With an energy gap of around 1.16 eV, Ge₃₈Sb₈I₈ is a semiconductor.

The energy gap in Mn(SbO₂)₂ amounts to approximately 2.65 eV.

KSbP₂S₆ is a semiconductor. Its energy gap is around 2.9 eV.

The accepted value for the energy gap of Cu₃SbSe₃ is approximately 0.95 eV.

KSb is known to have an energy gap of around 0.9 eV.

Take the energy gap of EuZn₂Sb₂ to be approximately 0.45 eV.